The valence and conduction bands of RbH3(SeO3)2 are separated by 4.84 eV. RbGaGeS4 possesses a band gap of around 3.26 eV. Rb1.56Ni0.78Ti7.22O16 is characterized by a band gap of about 2.45 eV. RbPb2Br5 is known to have a band gap of approximately 3.51 eV. Going from Rb2CuCl2Br2 to Rb2Sn2S8, the band gap rises from 1.88 eV to 2.16 eV.